Reported measurements

SrO (Fm-3m): Pressure at which SrO transforms from rocksalt (B1, Fm-3m) to the CsCl type (B2, Pm-3m) on static compression, uncertainty 4 GPa, ruby scale | measured | value 36 GPa
Sb2Te3 (R-3m, powder, rhombohedral (phase I) to monoclinic beta (phase II)): onset of R-3m to C2/m transition on compression; complete at 13.2 GPa | measured | value 9.8 GPa